| Compound | Band gap (eV) |
|---|---|
| lanthanum tetraboride | 0 |
| ytterbium hexaboride | 0.3 |
| CeCo₃B₂ | 0 |
| tungsten monoboride | 0 |
| Nb₂B₅ | 0 |
| copper metaborate (CuB₂O₄) | 4.0 |